Laboratory data

Experiments find that Cs2AgInBr6 (Fm-3m, film, cubic double perovskite, UV-vis-NIR absorption corrected for interference, 300 K) has an optical gap of 1.57 eV.

Experiment gives Sn3N4 (Fd-3m, roughly, at room temperature, from the onset of absorption, on a nanocrystalline powder) an optical gap of 1.3 eV.

Experiment gives C30H8F4O4 (P21/c, film, UV-vis absorption onset) an optical gap of 2.3 eV.

Experiment gives Cu3O4V (I-42m, roughly, at an unstated temperature, by diffuse reflectance, on a powder) an optical gap of 1.17 eV.